Some typical values of the band gap are 0 eV for GeIrLa, 2.5 eV for GeSe2, 0.78 eV for Cu2GeSe3 and 0 eV for GePdYb.